Reported measurements

By experiment, one obtains for Rb2TcNO2F5 (Cmcm, 200 K) a unit cell of a = 6.469 Å, b = 18.96 Å, c = 6.492 Å, 18.10 Å³ per atom. Measurements on Gd4RhMg (F-43m) yield a unit cell of a = 13.808 Å. By experiment, one obtains for C6H4O2NSCl3 (P21/c, 299 K) a unit cell of 14.51 Å³ per atom. By experiment, one obtains for In2Co3S2 (R-3m) a unit cell of a = 5.317 Å, c = 13.666 Å, 15.93 Å³ per atom. Measurements on Rb2Bi2Se3O9F2 (Cm, 293 K) yield a unit cell of 16.72 Å³ per atom. Measurements on Pr5Si4 (P41212) yield a unit cell of a = 7.909 Å, c = 14.944 Å, 25.97 Å³ per atom. By experiment, one obtains for C6H5HoO8 (P-1, 293 K) a unit cell of 10.17 Å³ per atom. Measurements on La1.2Sr0.8InO4.11 (Pbca, K2NiF4-type layered perovskite, orthorhombic, 300 K) yield a unit cell of b = 5.879 Å, c = 5.834 Å. Measurements on ScB12 (Fm-3m) yield a unit cell of a = 7.402 Å, 7.80 Å³ per atom. By experiment, one obtains for C13H6Cl2N3O2 (P21/c, 293 K) a unit cell of 12.42 Å³ per atom. By experiment, one obtains for Na2Te3Mo3O16 (C2, 293 K) a unit cell of 14.07 Å³ per atom. Measurements on C19H24N2O4 (C2/c, 295 K) yield a unit cell of a = 13.763 Å, b = 5.387 Å, c = 24.64 Å. Measurements on SrNi12B6 (R-3m) yield a unit cell of a = 9.59 Å, c = 7.455 Å, 10.42 Å³ per atom. By experiment, one obtains for SnS0.4Se1.6 (P-3m1, CdI2-type layered) a unit cell of c = 6.08 Å. Measurements on Er (P63/mmc) yield a unit cell of a = 3.559 Å, c = 5.587 Å, 30.64 Å³ per atom. Measurements on In4SnSe4 (Pa-3) yield a unit cell of a = 12.69 Å.